Another example is Li2ZnGeSe4, with a band gap of around 2.5 eV. The band gap in CsLi0.2W1.8O6 amounts to 3.5 eV.